| Crystal | Bandgap (eV) |
|---|---|
| bismuth orthotantalate (BiTaO4) | 2.7 |
| CuBiS2 | 1.65 |
| Cs2BiAgBr6 | 2.19 |
| PbBiO2Cl | 2.55 |